The gap is 1.5 eV for AgPbSbS3, 3.15 eV for Pb2Nb2Se4O15, 0.16 eV for Pb0.94Sn0.06Se0.94Te0.06, 0 eV for Pb2Rh, 3.71 eV for H4Pb3C4Br4O4, 0.11 eV for Pb0.85Sn0.15Te, 4.37 eV for Cs4PbCl6, 0 eV for Ta3PbS6, 0.25 eV for Pb0.97Ge0.03Se and 2.41 eV for CsPbBr2.4Cl0.6.